How wide is the band gap in Rb3Ta2AsS11? It's around 2.21 eV.

Bi2InTaO7's band gap is around 2.81 eV.

Barium metatantalate (BaTa2O6)'s band gap is 4.1 eV.

Samarium tantalate (SmTaO4) is characterized by a band gap of 3.68 eV.

The band gap in LaTa3O9 amounts to about 3.87 eV.

The band gap of Ta3PbS6 is 0 eV, as it is metallic.

The valence and conduction bands of Hg2Ta2O7 are separated by 1.8 eV.

With a band gap of 2.2 eV, Y2Ta2O5N2 is a semiconductor.

Zinc tantalate (ZnTa2O6) is a wide-gap material with a band gap of 4.36 eV.

For Ta3Pt, the band gap is zero.